When BaFe2S3 (Cmcm, for Fe, 4 K) is measured, the ordered moment is 1.043 μB.

Researchers measured DyMn2Ge2 (I4/mmm, for Dy) and found that its ordered moment is 10.2 μB.

When CuSe2O5 (C2/c, at 6 K, by neutron diffraction, on a single crystal, for Cu) is measured, the ordered moment is 0.52 μB.

When Ni3TeO6 (R3, taken as equal on the three Ni sites, at 1.5 K, by neutron diffraction, on a powder, for Ni) is measured, the ordered moment is 1.93 μB.

Researchers measured NdMn7O12 (C2/m, powder, monoclinic quadruple perovskite I2/m, for Mn, 1.5 K) and found that its ordered moment is 3.73 μB.

When CoBr2 (P-3m1, by neutron diffraction, for Co) is measured, the ordered moment is 2.8 μB.

Researchers measured Fe3Pt (Pm-3m, for Fe) and found that its ordered moment is 2.7 μB.

Researchers measured Ca2RuO4 (Pbca, by neutron diffraction, on a powder, for Ru) and found that its ordered moment is 1.3 μB.

Researchers measured Co2FeGe (Fm-3m, powder, for Fe, 5 K) and found that its ordered moment is 2.56 μB.

Researchers measured Ba2PrRuO6 (P21/c, give or take 0.1, at 7 K, by neutron diffraction, for Pr) and found that its ordered moment is 2.2 μB.

When CrCuS2 (R3m, by neutron diffraction, for Cr) is measured, the ordered moment is 2.37 μB.

When LaNi3.6Fe1.4 (P6/mmm, for Fe, 20 K) is measured, the ordered moment is 2.09 μB.

When Cu2MnSnS4 (I-42m, at 2 K, by neutron diffraction, on a single crystal, for Mn) is measured, the ordered moment is 4.28 μB.

When TmCrO3 (Pnma, powder, for Tm, 3.5 K) is measured, the ordered moment is 0.81 μB.

When Ca2MnGaO5.05 (Pnma, for Mn) is measured, the ordered moment is 3.61 μB.

When ErCl3 (C2/m, give or take 0.1, down to 45 mK, by neutron diffraction, on a powder and a single crystal, for Er) is measured, the ordered moment is 3.3 μB.

When EuMnBi2 (I4/mmm, tetragonal SrMnBi2-type, for Mn, 3 K) is measured, the ordered moment is 4.1 μB.

When UPTe (I4/mmm, powder, for U, 4.2 K) is measured, the ordered moment is 1.44 μB.

When UTeAs (I4/mmm, at liquid helium temperature, by neutron diffraction, for U) is measured, the ordered moment is 1.59 μB.

Researchers measured CaMn2Sb2 (P-3m1, for Mn) and found that its ordered moment is 3.4 μB.

Researchers measured PrB6 (Pm-3m, for Pr, 1.74 K) and found that its ordered moment is 1.77 μB.

When CeCoGe3 (I4mm, tetragonal BaNiSn3 type, for Ce, 2 K) is measured, the ordered moment is 0.405 μB.

Researchers measured MgMnO3 (R-3, powder, for Mn, 3 K) and found that its ordered moment is 2.527 μB.

When Pd2SnU2 (P4/mbm, give or take 0.1, at 10 K, by neutron diffraction, for U) is measured, the ordered moment is 2 μB.